What is the forbidden gap of Cs2Au2I6? It is 1.31 eV. The conduction band of copper monoiodide lies around 3.0 eV above its valence band. Another example is Bi4BrI3O4, with a forbidden gap of 1.78 eV. Lithium iodate (LiIO3) has a 4.37 eV forbidden gap. The forbidden gap of AgH3C4IN is about 2.92 eV. CuTeI (E_g = 1.4 eV) is a semiconductor.